{"formula": "K2PO3F (Pnma)", "source": "measured", "unit cell": "a = 7.543 Å, b = 5.953 Å, c = 10.16 Å, 16.29 Å³ per atom"}
{"formula": "EuPdPb2 (Cmcm)", "source": "measured", "unit cell": "a = 4.572 Å, b = 11.583 Å, c = 7.757 Å"}
{"formula": "Nb2Bi2PbO9 (Cmc21)", "source": "measured", "unit cell": "a = 25.55 Å, b = 5.496 Å, c = 5.496 Å, 13.78 Å³ per atom"}
{"formula": "Cu0.01Bi2S3 (Pnma)", "source": "measured", "unit cell": "a = 11.287 Å, b = 3.982 Å, c = 11.142 Å"}
{"formula": "RbCuZrS3 (Cmcm, 293 K)", "source": "measured", "unit cell": "c = 9.813 Å"}
{"formula": "Rh1.08Ge (P213, 295 K)", "source": "measured", "unit cell": "a = 4.859 Å"}
{"formula": "BaY2CuO5 (Pnma)", "source": "measured", "unit cell": "a = 12.188 Å, b = 5.662 Å, c = 7.132 Å, 13.67 Å³ per atom"}
{"formula": "B3H7N (P21/c)", "source": "measured", "unit cell": "10.31 Å³ per atom"}
{"formula": "C6HF4N (P21/c, 103 K)", "source": "measured", "unit cell": "11.49 Å³ per atom"}
{"formula": "GeP3 (R-3m)", "source": "measured", "unit cell": "a = 7.05 Å, c = 9.932 Å, 17.81 Å³ per atom"}
{"formula": "PdF4 (Fdd2, powder, 296 K)", "source": "measured", "unit cell": "c = 5.84 Å"}
{"formula": "KZrCuSe3 (Cmcm, 113 K)", "source": "measured", "unit cell": "a = 3.874 Å, b = 14.506 Å, c = 10.159 Å"}
{"formula": "K2IrBr6 (Fm-3m, 250 K)", "source": "measured", "unit cell": "a = 10.283 Å"}
{"formula": "Y2Zr2O7 (Fm-3m)", "source": "measured", "unit cell": "a = 5.204 Å"}
{"formula": "CuIn2Se3I (F-43m)", "source": "measured", "unit cell": "a = 5.781 Å"}
{"formula": "Sb6Pb6S17 (P21212)", "source": "measured", "unit cell": "a = 15.328 Å, b = 23.054 Å, c = 4.04 Å, 24.61 Å³ per atom"}
{"formula": "LiCaN (Pnma, powder)", "source": "measured", "unit cell": "a = 8.493 Å, b = 3.682 Å, c = 5.55 Å"}
{"formula": "LiH2BrO (Cmcm, powder)", "source": "measured", "unit cell": "a = 8.062 Å, b = 7.994 Å, c = 7.946 Å"}
{"formula": "CuH12C4N2Cl4 (P43212, 100 K)", "source": "measured", "unit cell": "a = 7.644 Å, c = 19.16 Å, 12.17 Å³ per atom"}
{"formula": "BeP2H4O4 (P41212, 293 K)", "source": "measured", "unit cell": "a = 5.012 Å, c = 20.051 Å, 11.45 Å³ per atom"}
{"formula": "Na (Im-3m, 5 K)", "source": "measured", "unit cell": "a = 4.225 Å, 37.71 Å³ per atom"}
{"formula": "Ti0.9597Y0.0403O2 (I41/amd, nanostructure)", "source": "measured", "unit cell": "a = 3.797 Å, c = 9.61 Å"}
{"formula": "CsPH2O4 (P21)", "source": "measured", "unit cell": "14.64 Å³ per atom"}
{"formula": "C8H7N5O2 (P-1, 173 K)", "source": "measured", "unit cell": "10.39 Å³ per atom"}
{"formula": "V2Co(PO5)2 (P21/c)", "source": "measured", "unit cell": "a = 7.274 Å, b = 7.28 Å, c = 7.455 Å"}
{"formula": "K3SbN3O9F3 (Cmc21)", "source": "measured", "unit cell": "a = 11.5 Å, b = 13.877 Å, c = 7.236 Å, 15.19 Å³ per atom"}
{"formula": "LuFeO3 (P63cm, film, 200 nm, 5 K)", "source": "measured", "unit cell": "a = 5.989 Å, c = 11.7 Å"}
{"formula": "Ba0.95Ce0.05TiO3 (Pm-3m, doped, cubic perovskite, 296 K)", "source": "measured", "unit cell": "a = 4.001 Å"}
{"formula": "Ba4In2Te2Se5 (P4/mbm)", "source": "measured", "unit cell": "a = 8.602 Å, c = 11.305 Å"}
{"formula": "Rb2Sb8O13 (P21/m)", "source": "measured", "unit cell": "19.23 Å³ per atom"}
{"formula": "Mg0.94Al0.06B2 (P6/mmm)", "source": "measured", "unit cell": "a = 3.08 Å, c = 3.515 Å"}
{"formula": "Th3As4 (I-43d)", "source": "measured", "unit cell": "a = 8.842 Å"}